Experimental results

Task: give the experimental result for AuIn2 (Fm-3m).
Answer: melting point 817 K

Task: give the experimental result for La2Hf2O7 (Fd-3m, polycrystal).
Answer: melting point 2633 K

Q: What melting point has been measured for ZrCo (Pm-3m)?
A: 1622 K.

Q: What melting point has been measured for PuSn3 (Pm-3m)?
A: 1471 K.

Q: What melting point has been measured for Cs2MoO4 (P63/mmc, powder)?
A: 1222 K.

Q: What melting point has been measured for Tl2Sn(AsS3)2 (P-3, roughly, by differential thermal analysis)?
A: 760 K.

Task: give the experimental result for Cs3TbCl6 (Fm-3m).
Answer: melting point 1153 K

Q: What melting point has been measured for NaBH4 (Fm-3m, powder)?
A: 783 K.

Task: give the experimental result for Al (Fm-3m).
Answer: melting point 933 K

Task: give the experimental result for EuB4O7 (Pmn21).
Answer: melting point 1258 K

Task: give the experimental result for SnF2 (P41212).
Answer: melting point 488.1 K

Task: give the experimental result for PbF2 (Fm-3m).
Answer: melting point 1103 K

Task: give the experimental result for BiTeI (P3m1).
Answer: melting point 828 K

Q: What melting point has been measured for PrBi (Fm-3m, roughly)?
A: 2070 K.

Q: What melting point has been measured for HgCl2 (Pnma)?
A: 550 K.

Task: give the experimental result for Cl2 (Cmce).
Answer: melting point 172.1 K